Take the band gap of YSeBO2 to be 3.45 eV. How wide is the band gap in Ag2In2SiSe6? It's about 1.68 eV.